Table 1. Band gap of some solids
Material	$E_g$ (eV)
EuV2BiO8	2.64
Bi2MoO6	2.7
BiCuSeO	0.8
CsPb2Cl0.93Br4.07	3.88